Experimental results

TiB2 (P6/mmm, 300 K) by measurement -> elastic constant C12 48.98 GPa
C (Fd-3m, diamond) by measurement -> elastic constant C12 125.3 GPa
Fe0.208Ni0.792 (Fm-3m) by measurement -> elastic constant C12 143 GPa
GaS (P63/mmc, 295 K) by measurement -> elastic constant C12 33 GPa
BAs (F-43m, zinc blende) by measurement -> elastic constant C12 79.5 GPa
Na (Im-3m) by measurement -> elastic constant C12 6.3 GPa
Fe1.025Ni0.975 (Fm-3m) by measurement -> elastic constant C12 155 GPa
Fe79.6Ga20.4 (Im-3m) by measurement -> elastic constant C12 144.8 GPa
AgGaSe2 (I-42d) by measurement -> elastic constant C12 51.6 GPa
NaBr (Fm-3m, 4.2 K) by measurement -> elastic constant C12 9.86 GPa
Cs2AgBiBr6 (Fm-3m, by inelastic x-ray scattering, on a single crystal) by measurement -> elastic constant C12 17.6 GPa
CoO (Fm-3m) by measurement -> elastic constant C12 143.6 GPa
UO2 (Fm-3m, 300 K) by measurement -> elastic constant C12 121 GPa
Al2Si(O2F)2 (Pnma) by measurement -> elastic constant C12 80.3 GPa
MnO (Fm-3m) by measurement -> elastic constant C12 109.9 GPa
Fe0.56Ni0.44 (Fm-3m) by measurement -> elastic constant C12 137.2 GPa
V3Ge (Pm-3n, 300 K) by measurement -> elastic constant C12 104.2 GPa
CdS (P63mc) by measurement -> elastic constant C12 54 GPa
Sn (Fd-3m) by measurement -> elastic constant C12 29.3 GPa
Ca0.96Na0.04Al1.96Si2.04O8 (P-1) by measurement -> elastic constant C12 64 GPa
PbSe (Fm-3m, 300 K) by measurement -> elastic constant C12 19.3 GPa
NaBrO3 (P213, 298 K) by measurement -> elastic constant C12 17.05 GPa
Al (Fm-3m, at room temperature, on a single crystal) by measurement -> elastic constant C12 60.4 GPa
Li3N (P6/mmm) by measurement -> elastic constant C12 38 GPa